Tb₄GaSbS₉ is characterized by a band gap of about 2.44 eV.

LaSO exhibits a band gap of around 2.56 eV.

KAgTeS₃ exhibits a band gap of 2.4 eV.

How wide is the band gap in Cu1.85Zn0.66Cd0.44SnS4.1? It's 1.41 eV.

Another example is CsYbZnS₃, with a band gap of 2.61 eV.

Li₄MgGe₂S₇ is characterized by a band gap of 4.12 eV.